Some typical values of the band gap are 6.1 eV for SrHfO3 and 1.73 eV for HfS1.6Se0.4.